Vanadium(V) oxide ($E_g$ = 2.24 eV) is a semiconductor. What is the band gap of Cd2BiVO6? It is approximately 2.78 eV. Another example is Ca4Bi6O13, with a band gap of 2.82 eV. The band gap of V5O9 is about 0.2 eV. Another example is tungsten(VI) dichloride dioxide, with a band gap of about 2.8 eV. Pb2Ru2O6.5 is metallic, so its band gap is 0 eV.